| Crystal | Eg (eV) |
|---|---|
| CeCuAl3 | 0 |
| Ca3AlSb3 | 0.65 |
| CuAl | 0 |
| Al23O27N5 | 6.2 |
| FeGa2.466Al0.534 | 0.35 |
| ZnAl2S4 | 3.42 |
| Cu2MnAl | 0 |
| AlF3 | 11.0 |
| VAl3 | 0 |
| AuAl | 0 |